In the laboratory, CoHO2 (R-3m, 3-layer polytype) shows a unit cell of a = 2.851 Å, c = 13.15 Å.
According to lab measurements, C15H15N3O2 (P-1, 130 K) has a unit cell of a = 8.237 Å, b = 8.499 Å, c = 11.211 Å.
According to lab measurements, Cu2ZnGeS4 (I-4) has a unit cell of a = 5.342 Å, c = 10.51 Å.
According to lab measurements, NpPd3 (Pm-3m) has a unit cell of a = 4.095 Å, 17.17 Å³ per atom.
According to lab measurements, C10H3Cl6NO (P21, 193 K) has a unit cell of 15.84 Å³ per atom.
In the laboratory, Ru (P63/mmc, nanostructure) shows a unit cell of a = 2.706 Å, c = 4.3 Å.
According to lab measurements, K4CdP2 (R-3m) has a unit cell of c = 26.984 Å.
In the laboratory, ScFe4P2 (P42/mnm) shows a unit cell of a = 6.962 Å.
According to lab measurements, Rb2NaMnF6 (I4/mmm) has a unit cell of a = 5.915 Å, c = 8.66 Å, 15.15 Å³ per atom.
According to lab measurements, Ce3In (Pm-3m, powder) has a unit cell of a = 5.06 Å.
In the laboratory, C5H4ClNO (Cc, 93 K) shows a unit cell of 10.69 Å³ per atom.
According to lab measurements, H6RhC6IN2O2 (P21/c, 180 K) has a unit cell of 13.36 Å³ per atom.
According to lab measurements, Cu2C6O5N2H2 (C2/c, 293 K) has a unit cell of 13.03 Å³ per atom.
In the laboratory, Ni2.95Cu0.05Ge (Pm-3m) shows a unit cell of a = 3.577 Å.
According to lab measurements, H10PdC6S4O2 (Pbca, 100 K) has a unit cell of a = 7.194 Å, b = 20.752 Å, c = 7.496 Å, 12.16 Å³ per atom.
According to lab measurements, Dy2H16S3O20 (C2/c, 293 K) has a unit cell of 9.79 Å³ per atom.
In the laboratory, Rb2KFeF6 (Fm-3m, 293 K) shows a unit cell of a = 8.869 Å.
In the laboratory, Ba(SbO3)2 (P-31m) shows a unit cell of a = 5.304 Å, c = 5.76 Å.
In the laboratory, LuIO (P4/nmm) shows a unit cell of c = 9.179 Å.
In the laboratory, SbC3ONS2F6 (P-1, 173 K) shows a unit cell of 15.46 Å³ per atom.
In the laboratory, SmFeAsO (P4/nmm, powder, tetragonal ZrCuSiAs-type, 300 K) shows a unit cell of a = 3.943 Å, c = 8.492 Å.
In the laboratory, BaCeO3 (Pnma, 298 K) shows a unit cell of a = 6.217 Å, b = 8.778 Å, c = 6.236 Å, 17.02 Å³ per atom.
In the laboratory, C3H5ON8 (C2/c, 298 K) shows a unit cell of 9.74 Å³ per atom.
In the laboratory, C4H4N3I (Cmce, 295 K) shows a unit cell of a = 7.909 Å, b = 8.362 Å, c = 18.382 Å, 12.66 Å³ per atom.